composition & method & unit cell \\
\hline
LaCo0.5Ni0.5O3 (R-3c) & experiment & a = 5.464 Å, c = 13.125 Å \\